How wide is the band gap in Li₂BaGeS₄? It's about 3.66 eV.

CuBiSCl₂ is a semiconductor. Its band gap is approximately 1.44 eV.

Going from Ag₃CuS₂ to Cs₂SnS₁₄, the band gap rises from 1.05 eV to 2.44 eV.